Table 9. Forbidden gap of some solids
Material	$E_g$ (eV)
LaPdBi	0.05
CaPd2Bi2	0